Lithium orthothiostannate (Li₄SnS₄) is a wide-gap material whose band gap is 3.54 eV. The accepted value for the band gap of CdS (wurtzite) is 2.42 eV. It takes 1.22 eV to lift an electron across the band gap of Pb0.8Sn0.2S. Pd₁₆S₇ is a metal, with no band gap. Li₂SnS₃'s band gap is 2.38 eV. Ca₂Sb₂O₂S₃ is a semiconductor whose band gap is 2.36 eV.